The gap is 2.08 eV for Cs2Ga2Se5, 0 eV for lanthanum monoselenide (LaSe), 0.33 eV for PbTe0.5Se0.35S0.15, 1.43 eV for Cu2GeS1.8Se1.2, 4.88 eV for Li2Cd3(SeO3)4, 4.05 eV for magnesium selenide (MgSe), 0.75 eV for Se0.5Te0.5, 3.7 eV for barium monoselenide (BaSe), 0.88 eV for Cu3AsSe4 (I-42m) and 1.44 eV for Ba3In2O5Cu2S0.5Se1.5.